ScV0.4P0.6O4 is known to have a band gap of around 3.61 eV.

The band gap of Ba₂ScSbO₆ is about 4.2 eV.

The band gap in Mg(ScSe₂)₂ amounts to 2.3 eV.

Sb₄Br₂O₅ has a wider band gap (3.4 eV) than Sm₄GaSbS₉ (2.23 eV).

How wide is the band gap in HoNi0.92Sb? It's around 0.15 eV.